Copper tungstate and CuAlBr3Cl have energy gaps of 2.3 and 4.39 eV, respectively.